What is the bandgap of RhSeCl? It is 1.4 eV.

HgCl2 is a wide-gap material whose bandgap is about 4.4 eV.